The gap of Mn4Ta2O9 is approximately 3.5 eV.

Mn2Au is a metal (E_g = 0 eV).

What is the gap of Ba2Mn2Sb2O? It is approximately 0.59 eV.

TbMn2O5 exhibits a gap of 1.4 eV.

Ni2MnGa has a gap of 0 eV. It is a metal.

The gap of MnCr2O4 is approximately 2.5 eV.